CsLa2Ti2NbO10 has a 3.85 eV energy gap. Cu6Ge6O24H12 is known to have an energy gap of about 3.76 eV. The valence and conduction bands of InSbMoO6 are separated by 2.9 eV. How wide is the energy gap in calcium tin oxide? It's about 4.4 eV.